Ge8Sb2Te11 is a semiconductor whose band gap is 0.58 eV. V3Ge has no band gap: it is a metal. Cu0.68Ga0.64Ge0.35S2 has a band gap of about 2.3 eV. What is the band gap of Cu0.675Ga0.62Ge0.365S2? It is 2.24 eV.